Experimental results

Experiments find that Sr3Ge2P4 (P21/c) has a unit cell of 25.29 Å³ per atom.

Experiment gives LuFe2Ge2 (I4/mmm, powder) a unit cell of a = 3.911 Å, c = 10.344 Å.

Experiment gives Nb3.12Al0.88 (Pm-3n) a unit cell of a = 5.188 Å.

Experiments find that Tm2Ni2In (Cmmm, polycrystal) has a unit cell of a = 3.881 Å, b = 14.046 Å, c = 3.613 Å.

Experiment gives Mn0.8Fe0.2NiGe (P63/mmc) a unit cell of a = 4.07 Å, c = 5.3 Å.

Experiments find that LuBRh3 (Pm-3m) has a unit cell of a = 4.12 Å, 13.99 Å³ per atom.

Experiment gives K2Ge4O9 (P-3c1, 295 K) a unit cell of a = 11.846 Å, c = 9.801 Å, 13.23 Å³ per atom.

Experiment gives Th0.40Nd0.48Ce0.12O1.76 (Ia-3, C-type bixbyite, 300 K) a unit cell of a = 11.184 Å.

Experiments find that H5C5N3O2 (P21/c, 296 K) has a unit cell of 9.57 Å³ per atom.

Experiments find that Ca3SiO (Pnma) has a unit cell of a = 6.666 Å, b = 9.426 Å, c = 6.676 Å, 20.98 Å³ per atom.

Experiment gives Sr6Li23 (Fm-3m) a unit cell of a = 15.05 Å, 29.39 Å³ per atom.

Experiments find that KBa4Bi3O (I4/mcm, 293 K) has a unit cell of a = 8.967 Å, c = 16.664 Å, 37.22 Å³ per atom.